Measured properties

Li8IrO6 (R-3) by measurement -> unit cell a = 5.42 Å, c = 15.06 Å
NaAlPO4F (C2/c) by measurement -> unit cell 10.2 Å³ per atom
Na2Ni1.75Co0.25TeO6 (P63/mcm, hexagonal honeycomb layered oxide) by measurement -> unit cell a = 5.22 Å, c = 11.15 Å
TaSe2 (P63/mmc, powder) by measurement -> unit cell c = 12.74 Å